Ti2GeC has no band gap: it is a metal. V3Ge2 is a metal ($E_g$ = 0 eV). SrAlGe is metallic, so its band gap is 0 eV. The band gap of Li2ZnGeS4 is 4.07 eV. Consider Sr3Ge2O4Se3, which has a band gap of approximately 2.96 eV. LaCoGe3 has no band gap: it is a metal.